Bismuth tellurium chloride (BiTeCl) is a semiconductor whose band gap is 0.7 eV. For Ba₃Zn₆(TeO₆)(Si₂O₇)₂, E_g = 4.4 eV.